ZnS (F-43m, relative to liquid CS₂, by ³³S NMR, for S) | measured | NMR chemical shift -236 ppm